| Crystal | Band gap (eV) |
|---|---|
| GaSe0.7Te0.3 | 1.79 |
| lithium indium telluride (LiInTe2) | 1.5 |
| Ba2YGaTe5 | 1.08 |
| K2Cd2Te3 | 1.93 |
| Hg3Te2Br2 | 2.7 |
| magnesium telluride | 3.5 |